Reported measurements

compound, source, value [at%]
"TiAl2 (I41/amd, polycrystal): Solid solubility limit of Si in TiAl2 in equilibrium with Ti5Si3, as a share of all atoms (approximate; the same from 800 to 1100 °C)", lab-measured, 0.3